NaInS1.5Se0.5
Band gap: 2.89 eV

copper selenite
Band gap: 3.9 eV

Pb0.97Sn0.03Se
Band gap: 0.24 eV

Hg₂GeSe₄
Band gap: 1.17 eV

Cs4HgSe4HO0.5
Band gap: 1.7 eV

Nb₃Se₅Cl₇
Band gap: 1.49 eV

Ga0.997B0.003Se
Band gap: 1.96 eV

MnCu₂GeSe₄
Band gap: 1.48 eV

AgTlSe₂
Band gap: 0.72 eV

TlNi₂Se₂
Band gap: 0 eV